| Material | Band gap (eV) |
|---|---|
| GdFeO3 | 2.21 |
| Gd2MoO6 | 3.28 |
| Gd2Sn2O7 | 4.9 |
| Gd2SO2 | 4.6 |
| GdMnO3 | 1.2 |
| Rb2Gd4Cu4S9 | 1.94 |
| Gd2SiO5 | 5.95 |
| Gd2O3 | 5.3 |
| Gd2S3 | 2.55 |
| Gd4Ti(SeO)4 | 0.38 |